SrSn0.8Al0.2O3 is a wide-gap material with a gap of 4.0 eV. Another example is Sr₂CrNbO₆, with a gap of about 2.36 eV. The gap of SrCu₂As₂ is 0 eV, as it is metallic. SrNi₅As₃ has no gap: it is a metal. Sr₃SbN is a semiconductor. Its gap is about 1.15 eV. The gap of Sr is 0 eV, as it is metallic.